Values from experiment

C9H5O2 (P-1, 173 K) was studied experimentally, and its unit cell equals 10.14 Å³ per atom.

Bi1.2Sb0.8S3 (Pnma) was studied experimentally, and its unit cell equals c = 11.209 Å.